Bi2ZnOB2O6's band gap is about 3.03 eV. BaZn2As2 is a narrow-gap material. Its band gap is 0.23 eV.